| Crystal | Bandgap (eV) |
|---|---|
| Rb2Ag2GeSe4 | 1.83 |
| RbSc(SeO3)2 | 4.9 |
| RbHg | 0 |
| Rb7NbAs4 | 1.8 |